Experimental results

composition	value (experimental) [1e-4 1]
Sr(MnAs)2 (P-3m1, 6 K): Upper limit (experimental resolution) on any relative lattice distortion away from trigonal symmetry caused by antiferromagnetic ordering in SrMn2As2; no distortion was detected down to 6 K	3